Laboratory data

As measured, Ho2Ti2O7 (Fd-3m) is found to have a bulk modulus of 213 GPa.
As measured, Mg2FeH6 (Fm-3m, powder) is found to have a bulk modulus of 75.4 GPa.
As measured, Zn0.98Mn0.02O (P63mc, doped, wurtzite (B4), 300 K) is found to have a bulk modulus of 157 GPa.
MgWO4 (P2/c, powder, wolframite) was studied experimentally, and its bulk modulus equals 160 GPa.
As measured, CaGeO3 (Pnma, ceramic, orthorhombic GdFeO3-type perovskite) is found to have a bulk modulus of 198 GPa.
As measured, TmPO4 (I41/amd, zircon, 300 K) is found to have a bulk modulus of 144 GPa.
As measured, GaSe (P-6m2, the Reuss average, which is a lower bound, from measured elastic constants) is found to have a bulk modulus of 28.6 GPa.
BeTe (F-43m, powder, zinc blende (B3), 300 K) was studied experimentally, and its bulk modulus equals 66.8 GPa.
Mg2.99Y0.01Sb1.5Bi0.5 (P-3m1, 96% dense) was studied experimentally, and its bulk modulus equals 40.8 GPa.
LaGaO3 (Pnma) was studied experimentally, and its bulk modulus equals 165 GPa.
MgSiO3 (R-3) was studied experimentally, and its bulk modulus equals 208 GPa.
As measured, NiS (R3m) is found to have a bulk modulus of 111 GPa.
KFe2As2 (I4/mmm, powder, tetragonal ThCr2Si2-type, 300 K) was studied experimentally, and its bulk modulus equals 40 GPa.
As measured, MnB4 (P21/c, powder, monoclinic, Peierls-distorted) is found to have a bulk modulus of 254 GPa.
Kr (Fm-3m) was studied experimentally, and its bulk modulus equals 3.61 GPa.
PbS (Fm-3m, 295 K) was studied experimentally, and its bulk modulus equals 58.6 GPa.